Take the band gap of Mn₂Ga₂S₅ to be 1.58 eV.

With a band gap of approximately 2.56 eV, Cu₂SiS₃ is a semiconductor.